Ce₃PdIn₁₁
Band-gap energy: 0 eV

Ga0.6In0.4As
Band-gap energy: 0.9 eV

Ga0.917In0.083As0.079Sb0.921
Band-gap energy: 0.62 eV

In0.93Ga0.07As
Band-gap energy: 0.48 eV

indium monophosphide (InP)
Band-gap energy: 1.35 eV

PuPt₂In₇
Band-gap energy: 0 eV